Cs2SnCl2.35Br3.65 is a wide-gap material with a band gap of 3.4 eV.

It takes 7.5 eV to lift an electron across the band gap of strontium dichloride.

How wide is the band gap in CdSnSCl2? It's approximately 2.87 eV.

$E_g$(Sr2Cu(ClO)2) = 2.0 eV.

Ce3Cl(SiS4)2 is known to have a band gap of around 2.77 eV.

Nd3WO6Cl3 is a wide-gap material. Its band gap is about 3.66 eV.

The conduction band of SiH0.8O0.1Cl0.1 lies around 2.53 eV above its valence band.

TlHgCl3 is a semiconductor whose band gap is about 2.74 eV.

$E_g$(Hg4BiS2Cl5) = 2.52 eV.

The band gap in Gd3WO6Cl3 amounts to around 3.65 eV.